Reported measurements

As measured, C6H7N2S (P-1, 293 K) is found to have a unit cell of 10.66 Å³ per atom. NdMn5FeGe6 (P6/mmm, 300 K) was studied experimentally, and its unit cell equals a = 5.229 Å. As measured, EuAl4Si2Rh (P4/mmm, 295 K) is found to have a unit cell of a = 4.176 Å, c = 8.289 Å. As measured, Mo0.7Ta0.3S2 (P63/mmc) is found to have a unit cell of a = 3.215 Å, c = 12.17 Å. As measured, GdCo4Ga (P6/mmm, 295 K) is found to have a unit cell of a = 5.016 Å, c = 4.008 Å. BaSiN2 (Cmce, 150 K) was studied experimentally, and its unit cell equals a = 5.605 Å, b = 11.361 Å, c = 7.585 Å, 15.09 Å³ per atom. As measured, SmFeO3 (Pnma, powder, orthorhombic perovskite, Pbnm setting, 300 K) is found to have a unit cell of a = 5.402 Å, b = 5.591 Å, c = 7.711 Å. As measured, TiH8C4NO10 (P6422, 298 K) is found to have a unit cell of a = 8.939 Å, c = 10.893 Å, 10.47 Å³ per atom. CaAlSiO4F (C2/c) was studied experimentally, and its unit cell equals c = 6.912 Å. As measured, Gd2ReO5 (P4/n) is found to have a unit cell of a = 8.588 Å, c = 5.696 Å, 13.13 Å³ per atom. Lu2CrFeO6 (Pnma, 4 K) was studied experimentally, and its unit cell equals a = 5.523 Å, b = 7.506 Å, c = 5.186 Å. As measured, CeC2 (I4/mmm, powder, 5 K) is found to have a unit cell of a = 3.875 Å. As measured, HfHg3(SeCl3)2 (P21/c) is found to have a unit cell of b = 7.499 Å. As measured, NaSn (I41/acd, 295 K) is found to have a unit cell of a = 10.475 Å, c = 17.412 Å, 29.85 Å³ per atom. As measured, TiIr3 (Pm-3m) is found to have a unit cell of a = 3.858 Å, 14.36 Å³ per atom. As measured, RbNaMgP2O7 (Pna21, 298 K) is found to have a unit cell of a = 14.716 Å, b = 5.161 Å, c = 9.514 Å, 15.06 Å³ per atom. As measured, C10H8ClN3 (P-1, 100 K) is found to have a unit cell of 10.36 Å³ per atom. As measured, NaTiO2 (R-3m, powder, 295 K) is found to have a unit cell of a = 3.045 Å, c = 16.262 Å. As measured, Nd2ZnIrO6 (P21/c, powder, 30 K) is found to have a unit cell of a = 5.459 Å, b = 5.746 Å. CsB9O14 (P2221) was studied experimentally, and its unit cell equals a = 8.732 Å, b = 8.767 Å, c = 15.736 Å, 12.55 Å³ per atom. As measured, C7H4S3 (P21/c, 298 K) is found to have a unit cell of 13.42 Å³ per atom. Mn2GaCo (F-43m, powder, 295 K) was studied experimentally, and its unit cell equals a = 5.869 Å. La4CdNi (F-43m, powder) was studied experimentally, and its unit cell equals a = 14.274 Å. C11H6AgNO4 (P-1, 293 K) was studied experimentally, and its unit cell equals 10.33 Å³ per atom.